Values from experiment

- Ag (Fm-3m, 1109 K): Maximum equilibrium solubility of Si in solid fcc Ag in contact with solid Si, reached at 836 °C: value (measured) 0.93 at.% Si
- Al2Ru (Fddd, polycrystal): Approximate solubility limit of Si substituting for Al in RuAl2 near 1200 K, as Si's share of all atoms; further Si forms other phases: value (measured) 5 at.% Si